Measured properties

- YbSbAu (P63mc): unit cell (experimental) a = 4.637 Å, c = 7.729 Å, 23.99 Å³ per atom
- C11H9Br2O2 (C2/m, 100 K): unit cell (experimental) 11.20 Å³ per atom